The band gap of Ni3Si is 0 eV, as it is metallic. SrAlSi is a metallic conductor, and has no band gap. For BaGa2SiS6, $E_g$ = 3.75 eV. Mn4Si7's band gap is approximately 0.6 eV. PrSi has a band gap of 0 eV. It is a metal. For CeCo2Si2, the band gap is zero. The accepted value for the band gap of LiSi2N3 is 6.4 eV. Y4AlSiNO8 ($E_g$ = 4.56 eV) is a wide-gap material. It takes 6.69 eV to lift an electron across the band gap of Y2SiO5. What is the band gap of Mn5SiB2? It has none, as it is a metal.